Laboratory data

formula	Ce3+ absorption energy (experimental) [eV]
Y3Al5O12 (Ia-3d)	2.71
YI3 (R-3)	3.07
LaOBr (P4/nmm)	3.47
CaF2 (Fm-3m)	4.04